As measured, SrTiO3 (Pm-3m, at 560 nm, 293 K) is found to have a refractive index of 2.4254.